$E_g$(Al0.08In1.92Se3) = 1.8 eV. Copper indium sulfide is a semiconductor with a forbidden gap of about 1.53 eV. For Ba₂In₂Si₃O₁₀S, the forbidden gap is 4.64 eV. Ba₅In₄Bi₅ is metallic, so its forbidden gap is 0 eV.